Consider sodium beta-alumina, which has a band gap of about 6.0 eV.

The band gap in BaAlBO3F2 amounts to approximately 7.52 eV.

Nickel trialuminide (NiAl3) is a metal ($E_g$ = 0 eV).

Gadolinium aluminum borate (GdAl3(BO3)4) has a band gap of approximately 7.08 eV.

It takes 6.0 eV to lift an electron across the band gap of yttrium scandium aluminum garnet (Y3Sc2Al3O12).

For aluminum sulfide, $E_g$ = 4.1 eV.